Laboratory data

| formula | unit cell, experimental |
|---|---|
| Co2C (Pnnm) | a = 4.371 Å, b = 4.447 Å, c = 2.897 Å, 9.38 Å³ per atom |
| HoPdBi (F-43m, powder, half-Heusler (MgAgAs-type)) | a = 6.613 Å |
| Cr0.7V0.3O2 (P42/mnm) | a = 4.494 Å, c = 2.891 Å |
| C7ClF4 (P21/c, 193 K) | 12.67 Å³ per atom |
| KTbGeS4 (P21, 298 K) | 25.19 Å³ per atom |
| Ca2TiSiO6 (Fm-3m) | a = 7.41 Å, 10.17 Å³ per atom |
| Er3InN (Pm-3m) | a = 4.736 Å |
| Mo0.523Ti0.467C0.010 (Im-3m) | a = 3.172 Å |